Bandgap
- SrIr4In2Ge4: 0.25 eV
- Li2Ga2GeS6: 3.51 eV
- ZnGa2GeN4: 3.02 eV
- GeZr3: 0 eV